composition	value (experimental) [A]
B13C2 (R-3m, 293 K): Hexagonal lattice constant c under hydrostatic compression of 10.0 GPa, down from 12.0661 Å at ambient pressure	11.898
Co3S4 (Fd-3m, powder, 295 K): Ni-S bond length on the tetrahedral (4-fold) site when Ni replaces all the tetrahedral Co of Co3S4 (NiCo2S4), at room temperature, ±0.012 Å; the tetrahedral Co-S bond in undoped Co3S4 is 2.184 ± 0.023 Å in the same work, so the change is within the error	2.179